{"formula": "Cu3AsS4 (Pmn21, powder, 298.15 to 573 K): rise of the unit-cell volume (Z = 2) with temperature, 298 to 573 K", "source": "measured", "value [1e4 pm3/K]": 1.49}